With a gap of approximately 2.39 eV, La2CrO6 is a semiconductor.

What is the gap of CsVO3? It is approximately 3.1 eV.

With a gap of 3.35 eV, LaHfO2N is a wide-gap material.

It takes 2.08 eV to lift an electron across the gap of FeNb2O6.